Ba2MnO2Ag1.86Se2 is a semiconductor whose bandgap is approximately 1.18 eV.

For MnO2 (β), the bandgap is 0.26 eV.

For MnNb3S6, the bandgap is zero.

MnTa4S8 has no bandgap: it is a metal.